Band gap
- Ce3Pt3Sb4: 0.08 eV
- Ce2Sn5: 0 eV
- Ce2SiS5: 2.34 eV
- CeNbO4: 3.25 eV
- CeFeGe3: 0 eV
- CeZn: 0 eV
- CePd5Al2: 0 eV
- Ce5Rh4: 0 eV
- CeFe4P12: 0.13 eV
- CeSn3: 0 eV